The band gap is 4.65 eV in trilithium tantalate (Li3TaO4), against 3.5 eV in CsLi0.2W1.8O6.